It takes about 5.96 eV to lift an electron across the forbidden gap of Gd3Ga3Al2O12. For AgAlSnSe4, $E_g$ = 1.85 eV. With a forbidden gap of around 11.0 eV, AlF3 is an insulator. The forbidden gap of Be3Al2Si6O18 is about 8.9 eV.